What is the band gap of CeIrGe3? It has none, as it is a metal. What is the band gap of Ca2GeGa2S6O? It is 3.15 eV. GePdYb is metallic, so its band gap is 0 eV. For Ge0.8Si0.2, the band gap is about 0.86 eV. Consider Cu1.96Zn0.99Ge0.28Si0.74Se4, which has a band gap of approximately 1.86 eV. Ge(BiTe2)2 has a 0.2 eV band gap.